The conduction band of AgNbO₃ lies approximately 2.8 eV above its valence band.

The bandgap in Ag₈SnSe₆ amounts to approximately 0.82 eV.

How wide is the bandgap in AgBi(PS₃)₂? It's around 1.7 eV.

CeAgSb₂ has a bandgap of 0 eV. It is a metal.